| Crystal | $E_g$ (eV) |
|---|---|
| Cd0.908Zn0.092Te | 1.56 |
| ZnCd4Te5 | 1.64 |
| SrCdSiS4 | 3.61 |
| CsCdInTe3 | 1.78 |
| KAgCdS2 | 1.92 |
| CdTm2S4 | 2.4 |
| Cd4GeSe6 | 1.77 |
| CdSiAs2 | 1.55 |
| CeCd3P3 | 0.75 |
| Cd2BiVO6 | 2.78 |